Band-gap energy
- Cu2BaSnSe3S: 1.55 eV
- BaHfN2: 2.17 eV
- Ba0.75Sr1.25ZnWO6: 3.58 eV
- BaHgSnSe4: 1.98 eV
- BaTi2O5: 3.4 eV
- Ba8Si46: 0 eV